Measured properties

composition & method & unit cell \\
\hline
LiCu2Si (Fm-3m) & experiment & a = 5.776 Å, 12.04 Å³ per atom \\
C17H15NO4 (P1, 293.15 K) & experiment & a = 6.472 Å, b = 7.728 Å, c = 7.996 Å \\
LaCrO2.72N0.28 (Pnma) & experiment & a = 5.479 Å \\
NaBePO4 (P21/c) & experiment & 10.74 Å³ per atom \\
C10H12Cl6FeO8Ru2 (P21/c, 120 K) & experiment & a = 9.227 Å, b = 10.977 Å, c = 11.027 Å \\
Li2MnO3 (C2/c) & experiment & 8.30 Å³ per atom \\
C7H10O5 (P21, 100 K) & experiment & 9.03 Å³ per atom \\
ErMg (Pm-3m) & experiment & a = 3.758 Å, 26.54 Å³ per atom \\
C5H5BrIN (Pca21, 85 K) & experiment & a = 14.289 Å, b = 4.83 Å, c = 10.955 Å \\
Pd0.05Bi2Te3 (R-3m, doped, rhombohedral tetradymite, hexagonal setting, 300 K) & experiment & a = 4.385 Å, c = 30.49 Å \\
Sn2Pt (Fm-3m, polycrystal) & experiment & a = 6.432 Å \\
B5PbO8F (Pbca, 296 K) & experiment & a = 9.108 Å, b = 13.576 Å, c = 10.885 Å, 11.22 Å³ per atom \\
GdAl2Pd5 (I4/mmm) & experiment & a = 4.125 Å \\
CoTiO3 (R-3, 100 K) & experiment & a = 5.06 Å, c = 13.892 Å \\
K14Fe4O13 (P21/c) & experiment & 18.75 Å³ per atom \\
MgSnN2 (Fm-3m) & experiment & a = 4.48 Å \\
Ni3In2Se2 (R-3m, powder) & experiment & a = 5.416 Å, c = 14.202 Å \\
LiPd (P-6m2) & experiment & a = 2.767 Å, c = 4.149 Å, 13.76 Å³ per atom \\
NpAl2 (Fd-3m) & experiment & a = 7.785 Å \\
Er2Cu2O5 (Pna21) & experiment & a = 10.784 Å, b = 3.474 Å, c = 12.443 Å, 12.95 Å³ per atom \\
NaTiSi2O6 (C2/c, 260 K) & experiment & 10.94 Å³ per atom \\
Zr2Te4Br2O11 (P-1, 100 K) & experiment & 17.41 Å³ per atom \\
Y3Si3O10F (P21/c) & experiment & 12.29 Å³ per atom \\
CeAsSe (Pnma, 295 K) & experiment & a = 5.797 Å, b = 5.766 Å, c = 17.82 Å, 24.82 Å³ per atom \\
Cu3Sb0.86Ge0.14Se4 (I-42m, 98.3% dense) & experiment & a = 5.644 Å, c = 11.242 Å \\
Ni3Bi2S2 (C2/m, powder) & experiment & a = 11.066 Å, b = 8.085 Å, c = 7.965 Å \\
NH9MoC5O2Cl5 (P21, 100 K) & experiment & 13.18 Å³ per atom \\
C11H10O2 (P21, 290 K) & experiment & 9.47 Å³ per atom \\
Co3Ni (Fm-3m) & experiment & a = 3.532 Å \\
CuH9C6N2ClO4 (P-1, 296 K) & experiment & 10.00 Å³ per atom \\
Pd0.472Cu0.528 (Fm-3m) & experiment & a = 3.754 Å \\
Eu0.937Ba0.063O (Fm-3m) & experiment & a = 5.164 Å \\